Table 3. Band gap of some solids
Material	E_g (eV)
SnC2(SN)2	3.37
Ca2ZnN2	1.6
LiMgN	3.3
Ca3N2	1.55
BaTaO2N	1.8
Nb2N	0
C7H8N2O2	2.49
CaSiN2 (orthorhombic)	4.16
NpN	0
Mg0.457Mn0.543SiN2	3.6